Values from experiment

formula	unit cell (experimental)
K3NO4 (Pnma)	a = 10.921 Å, b = 7.952 Å, c = 5.667 Å, 15.38 Å³ per atom
CaCe2CF2 (R3)	a = 7.124 Å, c = 84.1 Å, 34.23 Å³ per atom
CaP2H4O8 (P-1)	10.05 Å³ per atom
C3H6N6O5 (P21/c, 173 K)	a = 10.165 Å, b = 7.812 Å, c = 9.959 Å
C7Se2N2F5 (C2/c, 150 K)	14.13 Å³ per atom
Ba3P3ClO10 (Pca21, 293 K)	a = 14.277 Å, b = 5.597 Å, c = 14.159 Å, 16.64 Å³ per atom
EuTa2O6 (Pmmm)	a = 3.877 Å, b = 3.877 Å, c = 7.796 Å, 13.02 Å³ per atom
SmN (Fm-3m)	a = 5.048 Å, 16.08 Å³ per atom